Laboratory data

## Ca0.96Na0.02Mg0.93Fe0.03Cr0.02Si2O6 (C2/c, 298 K)
Experimental results
elastic constant C44: 79 GPa

## GeO2 (P3121)
Experimental results
elastic constant C44: 37 GPa

## Sr(NO3)2 (Pa-3, 293 K)
Experimental results
elastic constant C44: 16 GPa

## Sr2RuO4 (I4/mmm, 300 K)
Experimental results
elastic constant C44: 66 GPa

## PbF2 (Fm-3m)
Experimental results
elastic constant C44: 21 GPa

## N2 (P63/mmc, 47.5 K)
Experimental results
elastic constant C44: 0.38 GPa

## RbI (Fm-3m)
Experimental results
elastic constant C44: 2.8 GPa

## ZnO (P63mc, at room temperature, on a single crystal)
Experimental results
elastic constant C44: 42 GPa

## CsCdF3 (Pm-3m)
Experimental results
elastic constant C44: 25 GPa

## CaF2 (Fm-3m, 300 K)
Experimental results
elastic constant C44: 34 GPa

## CaWO4 (I41/a, 1.5 K)
Experimental results
elastic constant C44: 35 GPa

## Nb0.28Mo0.72 (Im-3m, 298 K)
Experimental results
elastic constant C44: 87 GPa